NbRu3 is a metal ($E_g$ = 0 eV). Consider RuS1.90, which has a gap of approximately 1.25 eV.